LaBS3 is a wide-gap material with a band gap of 3.18 eV.

Lanthanum molybdenum sulfide (LaMo6S8) is a metal, with no band gap.

The band gap of Ba2SrSc2Cu2S2O5 is 3.12 eV.

The band gap of KInSn2S6 is around 2.17 eV.

What is the band gap of SrNdCuS3? It is 1.94 eV.

The band gap in Sn4Se3S amounts to about 0.94 eV.